Take the band gap of Cs₂HgSn₃Se₈ to be around 1.96 eV.

Another example is CsHgGdSe₃, with a band gap of 2.54 eV.

Take the band gap of mercury(II) chloride to be 4.4 eV.

Cs₂HgSe₂(H₂O)₂ is characterized by a band gap of 2.4 eV.

What is the band gap of mercury selenogallate? It is approximately 1.95 eV.

Cs₂Hg₃S₄ is characterized by a band gap of 2.81 eV.